YbCu2Si2
Band gap: 0 eV

CuCo2O4
Band gap: 1.38 eV

NdCuTeO
Band gap: 2.26 eV

CuSbSe2
Band gap: 1.1 eV